Energy gap
- Cs2PtBr6: 1.88 eV
- K2PtI6: 1.36 eV
- SrPt2As2: 0 eV
- Pb4Pt: 0 eV